Q: What unit cell has been measured for CaAu4Cd2 (I4/mmm)?
A: a = 7.107 Å, c = 5.502 Å.

Q: What unit cell has been measured for Ta2Te3 (C2/m)?
A: 25.83 Å³ per atom.

Task: give the experimental result for Na6S2ClO8F (Fm-3m).
Answer: unit cell a = 10.071 Å, 14.19 Å³ per atom

Q: What unit cell has been measured for K2ReF6 (P-3m1, 100 K)?
A: a = 5.834 Å.

Task: give the experimental result for C11H5BrF2 (P-1, 150 K).
Answer: unit cell 11.58 Å³ per atom

Q: What unit cell has been measured for GdCuS2 (P21/c)?
A: 18.79 Å³ per atom.

Q: What unit cell has been measured for Co2MnSn0.75Sb0.25 (Fm-3m)?
A: a = 5.995 Å.

Task: give the experimental result for SrNiGe (Pnma, 293 K).
Answer: unit cell a = 5.727 Å, b = 4.174 Å, c = 11.4 Å, 22.71 Å³ per atom

Task: give the experimental result for SmH3C3O6 (R3m, 293 K).
Answer: unit cell a = 10.503 Å, c = 4.006 Å, 9.81 Å³ per atom

Q: What unit cell has been measured for Eu6UO12 (R-3, powder)?
A: c = 9.601 Å.

Q: What unit cell has been measured for CuS (P63/mmc, powder, hexagonal covellite)?
A: a = 3.794 Å, c = 16.341 Å.

Q: What unit cell has been measured for MgHg2 (I4/mmm)?
A: a = 3.838 Å, c = 8.799 Å, 21.60 Å³ per atom.